Table 6. Band gap of some solids
Material	$E_g$ (eV)
YMnO₃	1.28
YbIn₅Co	0
YbAs	0
YbCuGe	0